Energy gap
- Cs2Ga2S5: 2.91 eV
- GaLa3: 0 eV
- CdGa2Se4: 2.43 eV
- CaGaSi: 0 eV
- Zn2InGaO5: 3.23 eV
- Zn3Ga2Te6: 1.53 eV
- Ga: 0 eV
- Cd2GaAgS4: 2.28 eV
- Al0.2Ga1.8O3: 4.79 eV
- InGaS3: 2.73 eV